Pt2Si2Y is metallic, so its bandgap is 0 eV.

LaPtSi is a metal (E_g = 0 eV).

For CePtIn, the bandgap is zero.

PtZr is a metal (E_g = 0 eV).

For SrPt3P, the bandgap is zero.

What is the bandgap of LaPt2B2C? It has none, as it is a metal.

Cs2PtBr6 exhibits a bandgap of 1.88 eV.

CePt2Si2 has a bandgap of 0 eV. It is a metal.

Li2Pt3B is a metallic conductor, and has no bandgap.

Pt0.5Ni0.5 has a bandgap of 0 eV. It is a metal.